Experimental results

composition & method & unit cell \\
\hline
CsAuSe3 (C2/c) & experiment & a = 6.466 Å, b = 13.75 Å, c = 7.624 Å \\
C16H8Br4GaI4S4Se8 (Ibam, 293 K) & experiment & a = 7.352 Å, b = 36.69 Å, c = 13.606 Å \\
VCoSi (Pnma, 293 K) & experiment & a = 5.954 Å, b = 3.596 Å, c = 6.856 Å, 12.23 Å³ per atom \\
GdBi (Fm-3m, rock salt) & experiment & a = 6.32 Å \\
Nb0.947W0.053 (Im-3m) & experiment & a = 3.295 Å \\
(NH4)3NbO8 (I-42m, powder) & experiment & a = 7.046 Å \\
GdMn2Si2 (I4/mmm) & experiment & a = 3.947 Å \\
MgSiO3 (Pnma) & experiment & a = 4.929 Å, b = 6.9 Å, c = 4.779 Å, 8.13 Å³ per atom \\
ScOs1.91Si2.09 (Pbcm) & experiment & a = 7.711 Å, b = 7.367 Å, c = 5.219 Å \\
ErAgGe (P-62m) & experiment & a = 7.065 Å, c = 4.167 Å, 20.01 Å³ per atom \\
Sr2B5ClO9 (Pnn2) & experiment & a = 11.302 Å, b = 11.408 Å, c = 6.494 Å, 12.31 Å³ per atom \\
NaBe2BO3F2 (C2) & experiment & 10.66 Å³ per atom \\
La0.9Ca0.1InO3 (Pnma, 98% dense) & experiment & a = 5.93 Å, b = 8.22 Å, c = 5.72 Å \\
K2MnCl6 (Fm-3m) & experiment & a = 9.645 Å, 24.92 Å³ per atom \\
Li2PH6O6 (Ia-3, 85 K) & experiment & a = 12.7 Å, 8.53 Å³ per atom \\
SrPb3 (P4/mmm) & experiment & a = 4.966 Å, c = 5.025 Å \\